The valence and conduction bands of CsBa₂SnS₄Cl are separated by 2.6 eV.

Cesium vanadium trioxide (CsVO₃) is a wide-gap material whose forbidden gap is 3.1 eV.

The forbidden gap in cesium triiodide (CsI₃) amounts to about 1.79 eV.

The conduction band of Cs₂Sn₂S₆ lies 2.44 eV above its valence band.

CsBa₂Nb₃O₁₀ exhibits a forbidden gap of 3.25 eV.

Take the forbidden gap of Cs2SnCl5.77Br0.23 to be about 4.63 eV.

For CsHfCuSe₃, the forbidden gap is 1.2 eV.

E_g(CsTl0.84Cl3) = 2.5 eV.

CsNbWO₆ has a wider forbidden gap (3.5 eV) than Cs₄Cd(BiCl₆)₂ (3.2 eV).